Reported measurements

NaNbO3 (Pmc21, polycrystal): Wavelength of a sub-gap room-temperature photoluminescence hump in undoped P21ma NaNbO3 ceramic (optical gap 3.35 eV), which the authors attribute to native oxygen vacancies; vacancy amount, site and charge state not determined | measured | value 610 nm